Task: give the experimental result for C6N12O16 (P21/c, 298 K).
Answer: unit cell a = 9.667 Å, b = 9.63 Å, c = 9.056 Å

Q: What unit cell has been measured for PdCoO2 (R-3m, powder, 3R delafossite)?
A: a = 2.83 Å, c = 17.745 Å.

Task: give the experimental result for Bi2Te2SeO10 (C2/c, 173 K).
Answer: unit cell c = 8.1 Å

Task: give the experimental result for C9H9NO4 (C2/c, 293 K).
Answer: unit cell 9.59 Å³ per atom

Q: What unit cell has been measured for LuB2C2 (P4/mbm, powder)?
A: a = 5.321 Å, c = 3.447 Å.

Q: What unit cell has been measured for Mn0.3Co0.7NiGe (P63/mmc)?
A: a = 4.013 Å, c = 5.114 Å.

Q: What unit cell has been measured for ScNi4Sn (F-43m)?
A: a = 6.897 Å, 13.67 Å³ per atom.

Q: What unit cell has been measured for ZrCuSiAs (P4/nmm, powder)?
A: a = 3.661 Å, c = 9.604 Å.